Another example is YOF, with a band gap of 7.2 eV. Y3Fe5O12 is a semiconductor with a band gap of around 2.8 eV. CsHgYSe3 has a band gap of about 2.54 eV. The band gap in Cu3YSe3 amounts to 0.88 eV.